| Material | Band gap (eV) |
|---|---|
| NaOsO3 | 0.1 |
| ZrW2O8 | 4.0 |
| RbWTaO6 | 3.8 |
| Ta0.5Hf0.5N0.5O1.5 | 2.27 |
| TiSnO3 | 1.82 |
| GdFeO3 | 2.21 |